Reported measurements

Task: give the experimental result for SrHBr (P4/nmm, powder).
Answer: unit cell c = 7.269 Å

Q: What unit cell has been measured for Eu2TiO5 (Pnma)?
A: a = 10.536 Å, b = 3.777 Å, c = 11.3 Å, 14.05 Å³ per atom.

Task: give the experimental result for Ni(AsO2)2 (P42/mbc, 293 K).
Answer: unit cell a = 8.228 Å, c = 5.612 Å

Task: give the experimental result for BaSc2O4 (C2/c).
Answer: unit cell 14.01 Å³ per atom

Q: What unit cell has been measured for C7H4N (C2/c, 173 K)?
A: 10.55 Å³ per atom.

Q: What unit cell has been measured for CrBO3 (R-3c)?
A: a = 4.573 Å, c = 14.23 Å, 8.59 Å³ per atom.

Q: What unit cell has been measured for NiAu (Fm-3m)?
A: a = 3.84 Å.

Task: give the experimental result for K2TiF6 (P-3m1).
Answer: unit cell a = 5.715 Å, c = 4.656 Å, 14.63 Å³ per atom

Q: What unit cell has been measured for H16PtC6N4Cl4 (P21/c, 150 K)?
A: 11.09 Å³ per atom.

Q: What unit cell has been measured for Li3LaBi2 (P-3m1, 200 K)?
A: a = 4.701 Å, c = 7.543 Å, 24.06 Å³ per atom.

Task: give the experimental result for TlH2C3S (P-1, 298 K).
Answer: unit cell 14.46 Å³ per atom

Q: What unit cell has been measured for SrBPO5 (P3221)?
A: a = 6.885 Å, c = 6.87 Å, 11.75 Å³ per atom.

Q: What unit cell has been measured for Cr3S4 (C2/m, powder)?
A: b = 3.428 Å.

Q: What unit cell has been measured for U2B9O22 (P21, 100 K)?
A: 11.63 Å³ per atom.

Q: What unit cell has been measured for C12H12F4O8Zn (P-1, 296 K)?
A: 10.09 Å³ per atom.

Task: give the experimental result for Li2MnO3 (C2/m, powder, monoclinic layered, honeycomb ordered).
Answer: unit cell a = 4.928 Å, b = 8.527 Å, c = 5.022 Å